Sm2Tl (P63/mmc) by measurement -> unit cell a = 5.45 Å, c = 6.79 Å, 29.1 Å³ per atom
MgSiO3 (P21/c) by measurement -> unit cell 10.4 Å³ per atom
Nd2MnGaO6 (Pnma, 295 K) by measurement -> unit cell a = 5.65 Å, b = 7.65 Å, c = 5.42 Å
NbSeCl3 (P2/c, 293 K) by measurement -> unit cell 25.0 Å³ per atom
NaSiAu3 (Pa-3) by measurement -> unit cell a = 8.92 Å, 17.7 Å³ per atom
CsMnCl3 (R3m) by measurement -> unit cell a = 7.29 Å, c = 27.48 Å, 28.1 Å³ per atom
Nd2MgCu2 (P4/mbm) by measurement -> unit cell a = 7.78 Å, c = 3.84 Å
Li2.38In0.62Br3.92 (Fd-3m, powder, disordered inverse spinel, 300 K) by measurement -> unit cell a = 11.03 Å
H5C5INCl (P21/m, 295 K) by measurement -> unit cell 14.6 Å³ per atom
Zr0.8182Sc0.1818O1.9091 (P42/nmc, nanostructure) by measurement -> unit cell c = 5.09 Å
MnGaFe2 (Pm-3m, 295 K) by measurement -> unit cell a = 3.72 Å
HCO2 (P21/c, 228 K) by measurement -> unit cell 9.7 Å³ per atom
LiCoPO4 (Pnma, olivine, Pnma setting, 8 K) by measurement -> unit cell a = 10.16 Å
Zr0.97V0.03O2 (P21/c) by measurement -> unit cell a = 5.14 Å, b = 5.21 Å, c = 5.32 Å
Cs4CdNi3F12 (R-3m) by measurement -> unit cell a = 6.21 Å, c = 30 Å, 16.7 Å³ per atom
C8H4FNO (P21/c, 100 K) by measurement -> unit cell 10.2 Å³ per atom
RbLaS2 (R-3m) by measurement -> unit cell a = 4.3 Å
Y0.25Eu0.75Pd3S4 (Pm-3n, cubic NaPt3O4 type, 300 K) by measurement -> unit cell a = 6.67 Å
VSbO4 (P42/mnm) by measurement -> unit cell a = 4.58 Å
Nd2CuO4 (I4/mmm, powder) by measurement -> unit cell a = 3.94 Å, c = 12.16 Å
Mo3NO9 (C2/m) by measurement -> unit cell 14.0 Å³ per atom
RbCd4As3 (R-3m, 200 K) by measurement -> unit cell a = 4.48 Å, c = 36.95 Å, 26.7 Å³ per atom
EuPd3Si2 (Imma, orthorhombic ErRh3Si2-type, Imma setting, 300 K) by measurement -> unit cell a = 7.15 Å, b = 10.07 Å, c = 5.75 Å
EuIBr (Pnma, 293 K) by measurement -> unit cell a = 8.37 Å, b = 4.74 Å, c = 9.8 Å, 32.4 Å³ per atom